CeRh is a metal, with no energy gap. For CeCd3P3, the energy gap is 0.75 eV. CeNiGe3 has no energy gap: it is a metal. CeFeGe3 is metallic, so its energy gap is 0 eV.